For Ga2Se0.6Te2.4, the band gap is about 1.2 eV. Mo6Se8 is a metallic conductor, and has no band gap. Rb3AuP2Se8 exhibits a band gap of approximately 2.22 eV. Ag2BaGeSe4 and RbPAuSe3 have band gaps of 1.57 and 1.95 eV, respectively. Pb2Nb2Se4O15 is a wide-gap material with a band gap of 3.15 eV. Zn0.9Mn0.1Ga2Se4 is a semiconductor. Its band gap is 2.34 eV. Another example is Tl4SnSe4, with a band gap of 1.5 eV. Take the band gap of Pb2NbO2(SeO3)2Cl to be 3.67 eV. Cu3PS3Se has a 2.06 eV band gap.